With a band gap of about 0.2 eV, Bi2Te1.6S1.4 is a narrow-gap material. With a band gap of about 2.92 eV, Na₆CdS₄ is a semiconductor. ZnS0.5Te0.5 has a wider band gap (2.36 eV) than Cu₄SnS₄ (0.92 eV).